Consider Cs2Sn2IBr5, which has a gap of 1.71 eV. For CsBi2, the gap is zero. $E_g$(Cs2SnI5.28Cl0.72) = 1.38 eV. Another example is Cs2ZnGe3Te8, with a gap of around 1.07 eV. The conduction band of Cs2UCl6 lies around 3.17 eV above its valence band. What is the gap of Cs2Sn2Br3I3? It is around 1.56 eV.